Laboratory data

When TiRuP (P-62m) is measured, the unit cell is a = 6.3 Å, c = 3.57 Å.